The band gap is 2.54 eV in CsHgYSe3, against 1.89 eV in In0.8Ga1.2HgSe4.